## MgPd2Sb (Fm-3m, polycrystal, calorimetric)
Experimental results
Debye temperature: 250 K

## YNiSi3 (Cmmm, orthorhombic Cmmm, calorimetric)
Experimental results
Debye temperature: 466 K